Ba₃N is a metal (Eg = 0 eV).

For C₃₀H₃₈N₂O₂S₂, the bandgap is 2.52 eV.

Neptunium mononitride (NpN) is metallic, so its bandgap is 0 eV.

What is the bandgap of SmHfO₂N? It is 2.85 eV.

Na₂FeH₄C₅(N₂O)₃ is a semiconductor with a bandgap of 2.45 eV.

Eg(SrLiAl₃N₄) = 4.7 eV.

The conduction band of tin nitride (Sn₃N₄) lies 1.55 eV above its valence band.

What is the bandgap of Na₃C₃N₃O₃? It is 5.06 eV.

What is the bandgap of CaSiN₂ (orthorhombic)? It is 4.16 eV.

How wide is the bandgap in indium(III) nitride (InN)? It's about 0.7 eV.